Take the band gap of SnI2 to be approximately 2.4 eV. CdSnO3 has a wider band gap (3.0 eV) than K3Rb3Zn4Sn3Se13 (2.6 eV). It takes 2.18 eV to lift an electron across the band gap of Li2BaSnSe4. Consider SnTe(PbSe)4, which has a band gap of 0.14 eV. Going from Rb2Sn2S8 to BaHgSnS4, the band gap rises from 2.16 eV to 2.77 eV. $E_g$(Ag2SnSe3) = 0.81 eV. What is the band gap of SnTa3? It has none, as it is a metal. PtSn4 is a metal, with no band gap.